CeCo3B2
Gap: 0 eV

barium metatantalate (BaTa2O6)
Gap: 4.1 eV

BaCeCuS3
Gap: 1.8 eV

BaZr0.999Bi0.001O3
Gap: 4.9 eV

BaPtP
Gap: 0 eV

barium monosulfide
Gap: 3.8 eV

Ba2InSbSe5
Gap: 1.92 eV

BaCu3InS4
Gap: 2.02 eV

BaCu2S2
Gap: 2.3 eV

Ba2ZnS3
Gap: 3.18 eV